Table 2. Energy gap of some solids
Material	E_g (eV)
silicon arsenide	1.45
trichromium silicide	0
UFe2Si2	0
palladium silicide (Pd2Si)	0